{"formula": "Ba5Ta4O15 (P-3m1, powder, 293 K): Nb occupancy of the 2c octahedral site (next to the vacant layer) in Ba5Ta2Nb2O15, where 50% of Ta is replaced by Nb; a random distribution would give 0.50, so Nb prefers this site", "source": "experimental", "value [site fraction]": 0.627}
{"formula": "Cs3Bi2Br9 (P-3m1, powder): Fraction of the terminal halide sites (bonded to one Bi, on the slab faces) occupied by Cl in Cs3Bi2Br4.48Cl4.52; random mixing would give 0.50, so Cl prefers the bridging site", "source": "experimental", "value [site fraction]": 0.36}
{"formula": "Al4Bi2O9 (Pbam, powder, 293 K): Fraction of the 6-fold (octahedral, 4e) Al sites occupied by Ga when 40% of all the Al in Bi2Al4O9 is replaced by Ga (a random distribution would give 0.4; the 4-fold sites hold 0.499, so Ga prefers those)", "source": "experimental", "value [site fraction]": 0.313}